YbCuGe is a metal (E_g = 0 eV). The accepted value for the band gap of Cu₂CdGeS₄ is approximately 2.05 eV. The valence and conduction bands of Cu₂MgSiS₄ are separated by about 3.2 eV. SrNdCuS₃ (E_g = 1.94 eV) is a semiconductor. How wide is the band gap in Cu₇GeSe₅I? It's around 1.37 eV. What is the band gap of Mg₂Cu? It has none, as it is a metal. CuIr₂S₄ possesses a band gap of around 0.15 eV. Another example is Cu₂MgSn₃S₈, with a band gap of 1.65 eV. The accepted value for the band gap of Cu₂Tl₂SnS₄ is approximately 1.4 eV. For SrScCuS₃, E_g = 2.24 eV.